Cu2.06Zn1.02Ge0.57Si0.41Se4 is a semiconductor with a band gap of 1.54 eV.

What is the band gap of trimanganese silicide (Mn3Si)? It has none, as it is a metal.

Trisilicon tetranitride (Si3N4) possesses a band gap of 5.05 eV.

CaSiN2 (orthorhombic) is characterized by a band gap of around 4.16 eV.

What is the band gap of GdCo9Si4? It has none, as it is a metal.

What is the band gap of Ba2Si5N8? It is around 4.43 eV.